Co3Th7 has a band gap of 0 eV. It is a metal. The accepted value for the band gap of Co(SbO3)2 is 1.82 eV. Ba2CoWO6 possesses a band gap of 2.46 eV. CoTiO3 has a 2.25 eV band gap. For CoAs2, E_g = 0.35 eV. U3Sb4Co3 is metallic, so its band gap is 0 eV.